Rb2Cr3As3 is a metal ($E_g$ = 0 eV). Cr3Os is a metal ($E_g$ = 0 eV). HoFe0.5Cr0.5O3 ($E_g$ = 1.94 eV) is a semiconductor. CuCrO2 is known to have a forbidden gap of 3.2 eV. GdCrO3 has a forbidden gap of around 3.21 eV. CoSb2 is a narrow-gap material. Its forbidden gap is 0.17 eV.